GdCo₉Si₄ is a metal (E_g = 0 eV). Consider Gd₂SeO₂, which has a band gap of 3.6 eV.